Reported measurements

| compound | unit cell, measured |
|---|---|
| Na2CdPb (F-43m) | a = 7.39 Å, 25.22 Å³ per atom |
| Ag2Cu2O3 (I41/amd, powder) | a = 5.886 Å, c = 10.687 Å |
| C5H10I4S2 (P-1, 150 K) | 16.38 Å³ per atom |
| Mn3AlC (Pm-3m, powder) | a = 3.869 Å |
| La2ZnIrO6 (P21/c, powder) | a = 5.59 Å, b = 5.698 Å |
| DyCuSeO (P4/nmm) | c = 8.753 Å |
| H12PbC4I4N2 (Pna21, 298 K) | a = 10.057 Å, b = 21.376 Å, c = 6.58 Å, 15.38 Å³ per atom |
| Cu2Fe2Ge4O13 (P21/m, monoclinic) | a = 12.101 Å, b = 8.497 Å, c = 4.869 Å |
| Mg2SiO4 (Fd-3m) | a = 8.063 Å, 9.36 Å³ per atom |
| ErHTe (P-6m2) | a = 3.966 Å |
| YCrO3 (Pnma, powder) | a = 5.523 Å, b = 7.536 Å, c = 5.244 Å |
| Ba4CeRu3O12 (C2/m, powder) | a = 10.17 Å, b = 5.877 Å, c = 29.374 Å |
| CaSO4 (Cmcm) | a = 6.996 Å, b = 6.238 Å, c = 6.991 Å, 12.71 Å³ per atom |
| Ti2Cd (I4/mmm) | a = 2.865 Å, c = 13.42 Å, 18.36 Å³ per atom |
| TaTe2 (C2/m) | a = 14.76 Å, b = 3.63 Å, c = 9.32 Å |
| SeBr (Aea2) | a = 14.069 Å, b = 6.744 Å, c = 5.309 Å, 31.48 Å³ per atom |
| Ba2ScIrO6 (Fm-3m, powder, 4 K) | a = 8.135 Å |
| U2BiN2 (I4/mmm) | a = 3.929 Å, c = 12.548 Å, 19.37 Å³ per atom |
| Mn3N2 (I4/mmm, powder, 11 K) | c = 12.104 Å |
| C8H12O2S (P21, 150 K) | 9.14 Å³ per atom |
| C12H30I6N2 (C2/m, 295 K) | a = 21.891 Å, b = 7.609 Å, c = 7.815 Å |
| Hf2Fe (Fd-3m) | a = 12.065 Å, 18.29 Å³ per atom |
| C7H4O (P21/c) | 9.96 Å³ per atom |
| Sr2Ti2Sb2OF2 (I4/mmm) | a = 4.109 Å |